For Nb0.6Ru0.4, the gap is zero.

The conduction band of CsNbWO6 lies 3.5 eV above its valence band.

The gap of columbium carbide is 0 eV, as it is metallic.

Another example is lead bismuth niobate (PbBi2Nb2O9), with a gap of about 2.88 eV.